Take the band gap of Na3InP2 to be 1.37 eV.

How wide is the band gap in Na2Zn2S3? It's 3.6 eV.

Sodium thiophosphate has a wider band gap (4.05 eV) than Na3In2P3 (1.27 eV).

With a band gap of about 0.65 eV, NaSnAs is a semiconductor.

NaSb3F10 is a wide-gap material. Its band gap is 5.0 eV.

The conduction band of Bi0.5Na0.5TiO3 lies 3.3 eV above its valence band.

What is the band gap of Na2MnGe2Se6? It is around 1.93 eV.

The valence and conduction bands of sodium tetrathiovanadate are separated by approximately 2.1 eV.

NaInS1.5Se0.5 is a semiconductor with a band gap of 2.89 eV.